Reported measurements

compound	unit cell (lab-measured)
LiCeSn2 (Cmcm)	a = 4.445 Å, b = 18.068 Å, c = 4.524 Å, 22.71 Å³ per atom
C24H15O4S12 (P-1, 50 K)	12.18 Å³ per atom
Ba2CoSi2O7 (C2/c)	14.91 Å³ per atom
EuPdSb (Pnma)	b = 4.691 Å
Mg3Si2H4O9 (P31m)	a = 5.33 Å, c = 7.269 Å, 9.94 Å³ per atom
BeH2O2 (P212121)	a = 4.53 Å, b = 4.621 Å, c = 7.048 Å, 7.38 Å³ per atom
K2CoP4H8O16 (P-1, 292 K)	11.66 Å³ per atom
DyGePt (Pnma)	a = 6.998 Å, b = 4.359 Å, c = 7.557 Å, 19.21 Å³ per atom
RbDyS2 (R-3m, 293 K)	a = 4.06 Å, c = 22.885 Å, 27.22 Å³ per atom
TaGa3 (I4/mmm)	a = 3.79 Å, c = 8.94 Å, 16.05 Å³ per atom
Fe4O5 (Cmcm, Fe4O5-I, CaFe3O5-type orthorhombic, 293 K)	a = 2.892 Å, b = 9.798 Å, c = 12.583 Å
NbO2 (I41/a)	a = 13.696 Å, c = 5.981 Å, 11.69 Å³ per atom